- CdTe (F-43m, 300 K): Approximate wavenumber of the Be-Te impurity vibration in CdTe with a small fraction (up to 11%) of the Cd replaced by Be, at 300 K and ambient pressure, far above the CdTe lattice band at 140-170 cm-1: value (measured) 390 cm-1